Reported measurements

compound	value (experimental) [nm]
LiNbO3 (R3c): Wavelength of the UV absorption edge (where absorption reaches 20 cm-1) of congruent LiNbO3 with no Ta	319.5
Cd(InS2)2 (Fd-3m, nanostructure): Absorption edge of CdIn2S4 with sulfur vacancies (mainly at the surface, made by Ar/H2 annealing at 500 °C; amount not given): about 579 nm, red-shifted from about 554 nm in the pristine sample, so the gap narrows slightly	579
TaGaO4 (P2/c, powder): Wavelength of the Cr3+ d-d emission peak, below the host gap, in GaTaO4 with 0.01 Cr per formula unit (Cr mainly on the Ga site rather than the Ta site)	830.41
NaF (Fm-3m, 82 K): Peak wavelength of the ultraviolet absorption band inside the gap of mercury-doped NaF assigned to neutral Hg0 atoms, with liquid-nitrogen cooling	258
TiNi (P21/m, film): Approximate film thickness below which the resistivity hysteresis of TiNi's thermal transformation (cubic austenite to monoclinic martensite by way of the R phase, to which the hysteresis is attributed) vanishes in cycling between -150 and 150 degC; the hysteresis shrinks as films are thinned below 300 nm, so thinning suppresses the transformation	50
CaO (Fm-3m): Wavelength of the broad photostimulation peak assigned to optical ionisation of the extra electron held in the shallow trap at substitutional hydrogen on an O site (H2- centre, an H- ion plus one electron) in CaO, at liquid-helium temperature	1300
AlHO2 (Cmc21, nanostructure, 300 K): Peak wavelength of the broad photoluminescence band (about 80 nm wide) of undoped boehmite nanoparticles that the authors assign to oxygen vacancies (F or F+ centres); an emission within the gap, with the oxygen site and vacancy concentration not determined	425
Sr(Si3N4)2 (Imm2, powder): Wavelength of the additional red photoluminescence band seen under 460 nm excitation when O replaces 0.05 of the 8 N atoms per formula unit of SrSi6N8 (SrSi6N7.95O0.05, no rare-earth activator). It is a defect emission attributed to O on an N site, not the band gap; samples with and without O both emit at 452 nm under 370 nm excitation	652
KCl (Fm-3m): Wavelength of the absorption band from the lowest transition within a single, isolated Cu+ centre in KCl (an impurity band inside the host gap, not the host band edge; dilute Cu)	260
Cr (Im-3m, film, 3.7 nm, (110) face): Period of the charge-density wave seen on the (110) surface of a Cr island 3.7 nm thick on W(110); it is longer than the 4.96 nm found where the same island is 7.3 nm thick	5.23
WS2 (P63/mmc, nanostructure): Interlayer (002) spacing, i.e. c/2, of hexagonal WS2 with P on about 3% of the S sites (S:P = 1:0.03 by EDX). This is the spacing itself, not a shift; it is reported equal to that of undoped WS2, so no change along c is resolved at the two-digit precision of HRTEM	0.62
LaAlO3 (R-3c, powder): Peak wavelength of the O2- to Eu3+ charge-transfer band (valence band to the empty Eu 4f level inside the gap, not the host band gap) in LaAlO3 with 5% of La replaced by Eu, from the photoluminescence excitation spectrum	328
NbRu (Pm-3m, 1148 K): Lattice constant c of tetragonal (P4/mmm, two-atom cell) NbRu at 875 degC, just below the transition; lengthened from a = 0.3176 nm of the cubic CsCl-type phase at 900 degC	0.3307
LiInS2 (Pna21): Wavelength of the optical absorption band ascribed, with high probability, to sulfur vacancies in LiInS2; the band disappears after annealing in S2 vapour (vacancy concentration not stated)	360
TiAl (P4/mmm): Basal edge a of the four-atom face-centred L1_0 cell (sqrt(2) times the primitive a) of TiAl with 9.7 at.% Zr and 46.8 at.% Al; Zr-free TiAl has 0.4000 nm	0.40716
KI (Fm-3m, 80 K): Peak wavelength of the B absorption band of Pb2+ centres in Pb2+-doped KI single crystals at 80 K	290
GaAgS2 (I-42d): Longest wavelength that excites electrons from the Ni2+ donor level inside the gap to the conduction band of Ni-doped AgGaS2, seen as the limit of photocatalytic H2 evolution; this Ni band lies at longer wavelength than the host's own absorption edge (Ni amount and site not given in the abstract)	760
La2(WO4)3 (C2/c, powder, 295 K): Peak wavelength of the broad ligand-to-metal charge-transfer band (O2- to Eu3+, overlapping O2- to W6+) in the room-temperature excitation spectrum of the 618 nm Eu3+ emission, with 1 mol% of La replaced by Eu	286
Ni2P (P-62m, (10-10) face): Apparent STM height corrugation of the c(2x4) reconstruction that the clean (10-10) face of a bulk crystal adopts after annealing at 723 K; unreconstructed (1x1) domains of the same face show only 0.02 nm	0.1
TiAl (P4/mmm): Basal edge a of the four-atom face-centred L1_0 cell (sqrt(2) times the primitive a) of TiAl with 14.0 at.% Zr and 47.1 at.% Al; Zr-free TiAl has 0.4000 nm	0.40908
TiAl (P4/mmm, polycrystal, 295 K): Lattice parameter a of the four-atom face-centred L10 cell (√2 times the primitive a) of strongly Al-rich γ-TiAl holding 1.9 at% W and 58.4 at% Al; an absolute value, not a change	0.3984
LiNbO3 (R3c): Wavelength of the UV absorption edge (absorption coefficient 20 cm-1) of near-stoichiometric LiNbO3 at the highest Zr content studied, 0.715 mol% in the crystal. The edge moves steadily to longer wavelength (lower energy), from 304.2 nm to 305.4 nm, as Zr rises over crystals with 0.085 to 0.715 mol%: a redshift of about 2 nm per mol% Zr	305.4
Cu3SbSe4 (I-42m, film): Largest lattice constant a reached when In replaces 2 to 10% of the Sb in Cu3SbSe4; a rises from 0.56603 nm undoped to between 0.56607 and 0.56636 nm	0.56636
C (R-3m, powder, along c): Interlayer spacing d002 of graphite with 1.16 at.% substitutional boron (ideal pure graphite 0.3354 nm; the less well graphitised undoped control 0.33654 nm)	0.33547